| Compound | Band gap (eV) |
|---|---|
| Li₂TiTeO₆ | 3.67 |
| AuTeI | 0.9 |